EuCdGeSe₄ has a band gap of around 2.25 eV.

The band gap of YbCdSn is 0 eV, as it is metallic.

Li₂CdSnSe₄ has a wider band gap (2.2 eV) than cadmium germanium diarsenide (0.53 eV).

The band gap of CsCdTmTe₃ (2.01 eV) is narrower than that of Mn0.5Cd0.5S (2.24 eV).

The band gap of Cd₂NF is 2.48 eV.

Ca₂CdP₂ has a band gap of 1.98 eV.

Cadmium germanium diphosphide (CdGeP₂) possesses a band gap of 1.8 eV.

How wide is the band gap in cadmium silicon diarsenide? It's 1.55 eV.